GaMo₃ has no bandgap: it is a metal.

NaAl(MoO₄)₂ ($E_g$ = 4.5 eV) is a wide-gap material.

SnMo₆S₈ is metallic, so its bandgap is 0 eV.

Molybdenum (Mo) is metallic, so its bandgap is 0 eV.